Table 5. Gap of some solids
Material	E_g (eV)
BaTiS₃	0.3
BaGa₂Sb₂	0.35
BaZr0.8Sn0.2O3	4.5
Be₅Ir	0